What is the band gap of Cu3AsSe4 (I-42m)? It is about 0.88 eV. Cu2.95SbSe4 is a narrow-gap material whose band gap is about 0.29 eV. For Cu2CdGeSe4, the band gap is approximately 1.2 eV. KCu4S3 is metallic, so its band gap is 0 eV. With a band gap of approximately 1.41 eV, Gd2CuO4 is a semiconductor. Ba3Sc2Cu2S2O5 possesses a band gap of about 3.27 eV.